| Material | E_g (eV) |
|---|---|
| KPbBiSe₃ | 0.58 |
| Bi₂Te₂S | 0.22 |